For CsHgSbSe3, Eg = 1.65 eV.

NaHfCuSe3 has a band gap of 1.3 eV.

For SeTh, the band gap is zero.

Cu2.95SbSe4 is a narrow-gap material. Its band gap is 0.29 eV.

Another example is FeSe2, with a band gap of about 0.9 eV.

Ba(CuSe)2 (Eg = 1.63 eV) is a semiconductor.

AgInSnSe4 has a 0.94 eV band gap.

With a band gap of 2.04 eV, Ga0.4In1.6Se3 is a semiconductor.

For BaFe2Se3, Eg = 0.25 eV.

The valence and conduction bands of SrHgGeSe4 are separated by 2.42 eV.